UCu5 (F-43m, cubic AuBe5 type) by measurement -> magnetic order antiferromagnetic
Sr2Cu(ClO)2 (I4/mmm, with collinear moments, down to 10 K) by measurement -> magnetic order antiferromagnetic
CeSb (Fm-3m, with up-up-down-down layers, k = (0, 0, 1/2), at 5.6 K, by neutron diffraction, on a single crystal) by measurement -> magnetic order antiferromagnetic
CaFeNiAs2 (I4/mmm, tetragonal ThCr2Si2-type) by measurement -> magnetic order ferromagnetic